{"formula": "Ca(HO)2 (P-3m1)", "source": "measured", "elastic constant C13 [GPa]": 8.4}
{"formula": "Lu (P63/mmc)", "source": "measured", "elastic constant C13 [GPa]": 28}
{"formula": "FeF2 (P42/mnm, 298 K)", "source": "measured", "elastic constant C13 [GPa]": 89}
{"formula": "Zn (P63/mmc, 300 K)", "source": "measured", "elastic constant C13 [GPa]": 53}
{"formula": "TeO2 (P41212, 303 K)", "source": "measured", "elastic constant C13 [GPa]": 23}
{"formula": "GaS (P63/mmc, 295 K)", "source": "measured", "elastic constant C13 [GPa]": 15}
{"formula": "Zn4Si2H4O10 (Imm2, orthorhombic hemimorphite)", "source": "measured", "elastic constant C13 [GPa]": 44}
{"formula": "NiF2 (P42/mnm, 300 K)", "source": "measured", "elastic constant C13 [GPa]": 91}
{"formula": "ZrAl3 (I4/mmm, 295 K)", "source": "measured", "elastic constant C13 [GPa]": 49}
{"formula": "GeO2 (P3121)", "source": "measured", "elastic constant C13 [GPa]": 32}
{"formula": "MnAs (P63/mmc)", "source": "measured", "elastic constant C13 [GPa]": 14}
{"formula": "Ho (P63/mmc, 295 K)", "source": "measured", "elastic constant C13 [GPa]": 21}
{"formula": "MgF2 (P42/mnm, 298 K)", "source": "measured", "elastic constant C13 [GPa]": 64}
{"formula": "CdSe (P63mc)", "source": "measured", "elastic constant C13 [GPa]": 39}